The forbidden gap in Eu(MgBi)₂ amounts to 0.3 eV. For MgMo₆S₈, the forbidden gap is zero. MgGa₂Se₄ (I-4) has a 2.96 eV forbidden gap. How wide is the forbidden gap in Mg₃N₂? It's around 2.8 eV. For MgTi₂(PO₅)₂, the forbidden gap is approximately 3.37 eV. Hg₂Mg is metallic, so its forbidden gap is 0 eV.